SmMo₆S₈ has no band gap: it is a metal.

The valence and conduction bands of Mg₂SnS₄ are separated by about 2.05 eV.

For GeS₂, the band gap is 3.4 eV.

How wide is the band gap in Li₄CdSn₂S₇? It's approximately 2.59 eV.

Another example is RuS1.92, with a band gap of approximately 1.29 eV.

NaYbS₂'s band gap is approximately 2.7 eV.